CsPb2Cl5
Band gap: 4.27 eV

La3WO6Cl3
Band gap: 3.84 eV